For Pb₂Pd(SeO₃)₂Cl₂, Eg = 1.96 eV. Bi₄Cl₃IO₄ is characterized by a band gap of 2.24 eV.